Strontium pyrotantalate is a wide-gap material with an energy gap of 4.6 eV. CsTaGeS5 has a 1.99 eV energy gap. Tantalum dioxyfluoride (TaO2F) has a 4.1 eV energy gap. The accepted value for the energy gap of SrTa2O6 (orthorhombic) is 4.4 eV.